GaP0.8As0.2
Band gap: 2.2 eV

lead hafnium oxide (PbHfO3)
Band gap: 3.4 eV